LaAl3Au is a metallic conductor, and has no band gap. LaFS0.81Se0.19 has a 2.53 eV band gap. The valence and conduction bands of La2MoO6 are separated by approximately 3.65 eV. LaBe13 is a metallic conductor, and has no band gap. LaZnAsO has a band gap of approximately 1.5 eV. LaCl3 has a 7.0 eV band gap.